The conduction band of RuSb2Te lies 1.2 eV above its valence band. Bi1.5Sb0.5Te1.7Se1.3 is characterized by a band gap of about 0.24 eV. How wide is the band gap in Al2Te3? It's 2.5 eV. Cd3In2Te6 possesses a band gap of about 1.16 eV. What is the band gap of CoTe2? It has none, as it is a metal. Sr2Ni0.2Zn0.8TeO6 is characterized by a band gap of around 4.05 eV.